| Compound | Gap (eV) |
|---|---|
| LaNi2P2 | 0 |
| thorium(IV) phosphide (Th3P4) | 0.43 |
| Cs4GeP4Se12 | 2.0 |
| zinc phosphide | 1.5 |
| lead selenohypodiphosphate (Pb2P2Se6) | 1.88 |
| KSrPS4 | 3.92 |